LaRhGe3 has no band gap: it is a metal.

Rh3Th7 has a band gap of 0 eV. It is a metal.